{"formula": "Gd2Zr2O7 (Fd-3m)", "source": "experimental", "effective paramagnetic moment [μB]": 7.8}
{"formula": "Yb2Ni12P7 (P-6, in the basal plane, fitted above 150 K, from a modified Curie–Weiss fit, on a single crystal)", "source": "experimental", "effective paramagnetic moment [μB]": 4.2}
{"formula": "CeMg12 (I4/mmm, in the basal plane, fitted from 100 to 300 K, from a Curie–Weiss fit, on a single crystal)", "source": "experimental", "effective paramagnetic moment [μB]": 2.4}
{"formula": "CeRhC2 (P43, fitted from 200 to 350 K, from the magnetic susceptibility, on a polycrystal)", "source": "experimental", "effective paramagnetic moment [μB]": 2.6}